| compound | value [K], measured |
|---|---|
| CuGeO3 (Pmma): Spin-Peierls (spin-singlet dimerisation) transition temperature of undoped CuGeO3, the reference for a Zn-doped series | 14.04 |
| CuGeO3 (Pmma): Approximate Néel temperature of the antiferromagnetic order induced in CuGeO3 by replacing 1.5% of the Cu (not Ge) with Zn | 2.4 |
| Fe3N (P6322, powder): Ferromagnetic Curie temperature of stoichiometric ε-Fe3N with no extra interstitial N, the reference from which it falls as N is added | 575 |
| Ba3NbFe3(SiO7)2 (P321, powder): Néel temperature (antiferromagnetic order) with all Si replaced by Ge, Ba3NbFe3Ge2O14; down from 26 K for unsubstituted Ba3NbFe3Si2O14 in the same study | 24 |
| Cr2NiO4 (Fd-3m, powder): Temperature at which the transverse Cr moments order antiferromagnetically within the ferrimagnetic state with 15% of the Ni replaced by Cu, raised from 24 K in undoped NiCr2O4 (spinel orthorhombically distorted at this temperature) | 48 |
| Na2Mn3Cl8 (R-3m, powder): Nearest-neighbour Mn-Mn exchange J1 in the kagome plane, fitted to measured data; H = -sum over pairs (each once) of J Si.Sj plus a fixed dipolar term, spin length sqrt(S(S+1)) with S = 5/2, positive is ferromagnetic | 0.09 |
| Mn3GaN (Pm-3m, powder): Neel temperature (triangular antiferromagnetic order) of the Zn-free end member Mn3GaN0.92 (x = 0); the all-Zn end member in the same study orders lower, at 170 K | 288 |
| MnFe2Si (Fm-3m, polycrystal): Ferromagnetic Curie temperature of MnFe1.8Co0.2Si (10% of the Fe replaced by Co), up from 220 K in undoped MnFe2Si | 368 |
| MnZn3 (Pm-3m): Néel temperature of Cu3Au-type MnZn3: antiferromagnetic below this temperature. The transition is first order and comes with a cubic-to-tetragonal distortion | 130 |
| Mn3Sn (P63/mmc): Temperature of the ferromagnetic-like transition (net moment mainly along c) that Fe induces on cooling within the antiferromagnetic state, in Mn2.64Fe0.36Sn (12% of the Mn replaced by Fe) | 150 |
| SrTiO3 (Pm-3m): Coefficient A in the ferroelectric ordering temperature Tc = A (x - 0.002)^(1/2) of Sr1-xPbxTiO3, for Pb fractions x from 0.002 to 0.05 on the Sr site; Pb induces ferroelectric order and Tc rises with x | 440 |
| NiS2 (Pa-3): Antiferromagnetic ordering (Neel) temperature, approximate, of NiS2 with 10% of the Ni replaced by Co; raised from 39.7 K in undoped NiS2 | 150 |
| Fe3Si (Fm-3m): Ferromagnetic Curie temperature of Sendust, Fe73.7Al9.7Si16.6 in at.% (Fe3Si with about a third of its Si replaced by Al, slightly Fe-poor); the temperature itself, not a shift from pure Fe3Si | 733 |
| Mn2VGa (Fm-3m, polycrystal): Ferrimagnetic Curie temperature with all of the Ga replaced by Al (x = 1, Mn2VAl), against 825 K for unsubstituted Mn2VGa in the same study | 786 |
| BaCoF4 (Cmc21, film, 100 nm): Temperature below which a weak-ferromagnetic (spin-canted) moment appears, the lower of two transitions absent in bulk, in a BaCoF4 film under anisotropic epitaxial strain in the (010) plane, not (001): c stretched by 1.4%, a compressed by 0.2%, out-of-plane b shortened by 0.5% | 19 |
| Gd2SeO2 (P-3m1): Antiferromagnetic ordering (Neel) temperature when all the Se in Gd2O2Se is replaced by S (x = 1, Gd2O2S), from the zero-field specific-heat peak | 5.5 |
| BaTiO3 (Amm2, powder): Temperature of the ferroelectric rhombohedral to ferroelectric orthorhombic (Amm2) transition of BaTiO3 with 20% of Ba replaced by Sr; it falls as Sr is added | 187 |
| La (P63/mmc): Temperature below which the linear thermal expansion coefficient of La in the fcc structure (instead of dhcp, P63/mmc) is negative in the normal state, so that it shrinks on warming; measured from 1.5 to 40 K | 37 |
| Ta6Fe7 (R-3m): Néel temperature (antiferromagnetic order, approximate) of near-equiatomic mu-phase NbFe, in which all Ta is replaced by Nb (x = 1); it is lower than the roughly 320 K of mu-phase TaFe (x = 0) | 280 |
| Dy (P63/mmc, film, 40 nm): Ferromagnetic Curie temperature of a 40 nm Dy(0001) film under compressive (negative) biaxial basal-plane strain between Lu layers (less strained than the nominal -2.4% misfit; residual strain not stated); unstrained bulk Dy has 85 K | 100 |
| Pt (Fm-3m): Melting temperature of platinum under a pressure of 71 ± 5.1 GPa (±190 K), up from 2041 K at ambient pressure | 3810 |
| MnCoGe (P63/mmc, powder): Temperature at which orthorhombic Pnma transforms to hexagonal P63/mmc on heating, with 30% of Co replaced by Ni; down from 370 K at 14% Ni | 324 |
| ZrO2 (P42/nmc, polycrystal): Tetragonal-monoclinic equilibrium temperature T0 of ZrO2 with 2 mol% GdO1.5 (2% of Zr replaced by Gd), taken as the midpoint of the DTA onsets on heating (1075 K) and cooling (1003 K). The tetragonal phase is favoured above T0; Gd lowers it from 1367 K in undoped ZrO2 | 1039 |
| Cr (Im-3m): Temperature of the transition from commensurate (above) to transversely polarized incommensurate (below) spin-density-wave antiferromagnetic order in bcc Cr with 0.7 at.% of the Cr replaced by Mn | 182 |
| EuO (Fm-3m): Ferromagnetic Curie temperature of Eu1-xBaxO with x = 0.184 of the Eu replaced by Ba (pure EuO: 69 K) | 48.5 |
| LaCoO3 (C2/c): Approximate spin gap (E/kB) from the non-magnetic singlet ground state of Co up to the lowest magnetic state (positive = non-magnetic is lower) | 100 |
| EuO (Fm-3m): Ferromagnetic Curie temperature of EuO under hydrostatic compression of about 20 GPa (not uniaxial stress), raised from 69 K at ambient pressure | 200 |
| MnPt3 (Pm-3m, film, 21 nm): Curie temperature (paramagnetic to ferromagnetic on cooling) of a nominally 20 nm epitaxial MnPt3 film on MgO(001) | 309 |
| Cr2CdO4 (Fd-3m): Néel temperature of CdCr2O4 in zero field: below it the Cr spins order antiferromagnetically and the cubic cell becomes tetragonal with c > a | 8 |
| Dy (P63/mmc, film, 4 nm): Ferromagnetic Curie temperature of a 4 nm Dy(0001) film under compressive (negative) biaxial basal-plane strain, grown coherently between Lu layers (nominal misfit about -2.4%); unstrained bulk Dy has 85 K | 175 |
| VCo2Sn (Fm-3m): Ferromagnetic Curie temperature of Co2TiSn, with all V replaced by Ti (x = 1 end of Co2V1-xTixSn), up from 95 K in Co2VSn | 371 |
| Li (Im-3m): Approximate temperature at which bcc Li, cooled at ambient pressure, partly transforms martensitically to the stacking-faulted 9R (Sm-type, R-3m) structure | 75 |